compound	value (experimental) [mV]
Nb3Cl8 (P-3m1, film): Magnitude of the odd-even oscillation of surface potential (work function) with layer number: the difference across one-layer steps on a seven-terrace Nb3Cl8 flake under 20 nm thick, where two-layer steps give essentially no change	10